Table 1. Band gap of some solids
Material	$E_g$ (eV)
BaBrF	8.3
RbSn2Br5	3.08